Consider NdInO3, which has a bandgap of approximately 4.13 eV. Nd2S3 possesses a bandgap of 2.65 eV. NdOs4Sb12 is metallic, so its bandgap is 0 eV. The bandgap is 4.2 eV in MgNb2O6, against 1.6 eV in Nd2Se3. NbTe2 is a metal, with no bandgap. CaBi2Nb2O9 is a wide-gap material. Its bandgap is around 3.46 eV. CuNb2O6 is a semiconductor with a bandgap of approximately 1.9 eV. Nb0.1Ti0.9 is a metallic conductor, and has no bandgap. The bandgap of Nb0.875Ti0.125 is 0 eV, as it is metallic.